Table 4. Bandgap of some solids
Material	$E_g$ (eV)
UIr3B2	0
UN	0